Consider Er₃GaS₆, which has a band gap of 3.08 eV. Na₂SrGeS₄ is a wide-gap material with a band gap of about 3.8 eV. The band gap of PbSb₂S₄ is around 1.13 eV. Hg₃AsS₄Br is known to have a band gap of 2.43 eV. It takes 2.36 eV to lift an electron across the band gap of Ca₂Sb₂O₂S₃. Eg(ThSO) = 2.22 eV.